Table 2. Band gap of some solids
Material	Eg (eV)
BaZn₂As₂	0.23
K₂SnAs₂S₆	1.89
In₃GaAs₄	0.57
AlAs	2.16
GaP0.2As0.8	1.65
LaOMnAs	1.07